The forbidden gap of LuAu is 0 eV, as it is metallic. EuAuIn is a metal (E_g = 0 eV). USnAu has a forbidden gap of 0 eV. It is a metal. AuAl has a forbidden gap of 0 eV. It is a metal.